Consider yttrium niobate (YNbO4), which has a band gap of approximately 4.4 eV.

Nb3Te has no band gap: it is a metal.

For strontium iron niobate (Sr2FeNbO6), the band gap is about 2.06 eV.

Na2BaSnS4 exhibits a band gap of around 3.27 eV.

Na2GeSe3 exhibits a band gap of approximately 2.6 eV.

The accepted value for the band gap of NaB3P2S10 is about 3.42 eV.

The band gap is 5.5 eV in NaSc(SeO3)2, against 0.65 eV in NaSnAs.

What is the band gap of Na3Si17? It has none, as it is a metal.

Na6Pb3(PS4)4 has a 2.7 eV band gap.